CaFe2As2 (I4/mmm, in the basal plane, 300 K) | lab-measured | plasma energy 1.9 eV
NbN (Fm-3m, film) | lab-measured | plasma energy 9.2 eV
Pb (Fm-3m) | lab-measured | plasma energy 7.4 eV
ZrB12 (Fm-3m, 25 K) | lab-measured | plasma energy 5.5 eV
GdCuAl3 (I4mm, in the basal plane, 295 K) | lab-measured | plasma energy 3.4 eV